As measured, ErZn5 (P6/mmm) is found to have a unit cell of a = 5.388 Å, c = 4.185 Å, 17.54 Å³ per atom.